Experimental results

Experiments find that ZnB2Ir2 (I4/mmm) has a unit cell of a = 2.963 Å, c = 12.621 Å, 11.08 Å³ per atom.